Consider magnesium metagermanate (MgGeO3), which has a bandgap of 5.68 eV. MgDy2S4 has a wider bandgap (2.38 eV) than MgSrSnSe4 (1.8 eV). CsMg0.25W1.75O6 (E_g = 3.5 eV) is a wide-gap material.